Measured properties

CrHO2 (Pmn21, 300 K) by measurement -> bulk modulus 191 GPa
ZnFe2O4 (Fd-3m) by measurement -> bulk modulus 182 GPa
LaSb (Fm-3m, powder) by measurement -> bulk modulus 72 GPa
UAl3Ni2 (P6/mmm, powder, 295 K) by measurement -> bulk modulus 150 GPa
Fe (Im-3m) by measurement -> bulk modulus 167 GPa
Cr2AlC (P63/mmc) by measurement -> bulk modulus 166 GPa
Nb3Al (Pm-3n, powder) by measurement -> bulk modulus 177 GPa
MgCO3 (R-3c, powder, calcite-type rhombohedral, 300 K) by measurement -> bulk modulus 108 GPa